Table 6. Band gap of some solids
Material	$E_g$ (eV)
CsI	6.2
Cs(SbS2)2	2.05
Cs4PbBr6	3.9
Cs2Ga2S5	2.91
Cs3Bi2I6Br3	2.05
CsNi2Se2	0
CsBr	7.3
Cs5Cu3Cl6I2	3.74
CsYbZnS3	2.61
Cs2O	2.0